Another example is Zn0.51Ga0.49N0.49O0.51, with a band gap of 2.65 eV.

Consider Ga0.877In0.123As0.112Sb0.888, which has a band gap of 0.58 eV.